The energy gap is 1.1 eV for Ca6Sb0.94Bi1.06N2 and 3.5 eV for MnSiN2.